Q: What unit cell has been measured for V3Al (Fm-3m, D03 (pseudo-Heusler))?
A: a = 6.144 Å.